Reported measurements

TiO2 (I41/amd, 298.15 K) | measured | heat capacity 55.32 J/(mol K)
CuF2 (P21/c, 298.15 K) | measured | heat capacity 65.49 J/(mol K)
InAs (F-43m, 300 K) | measured | heat capacity 47.8 J/(mol K)
Al2Si2H4O9 (P1, powder, 298.15 K) | measured | heat capacity 246.8 J/(mol K)